Take the band gap of Cs2ZnGe3S8 to be about 3.32 eV. Tl4GeS4 exhibits a band gap of 2.1 eV. Na8Eu2(Ge2S6)2 is known to have a band gap of about 2.15 eV. The band gap in Ba3In2Cu2S2O5 amounts to 1.77 eV. Cadmium thioaluminate (CdAl2S4) is characterized by a band gap of 4.2 eV. TlS2 is characterized by a band gap of 1.4 eV. CdSnSCl2's band gap is around 2.87 eV. The band gap of Li6PS5Cl is 3.88 eV. BaCdGeS4 exhibits a band gap of approximately 2.58 eV. For antimony sulfide bromide, $E_g$ = 2.22 eV.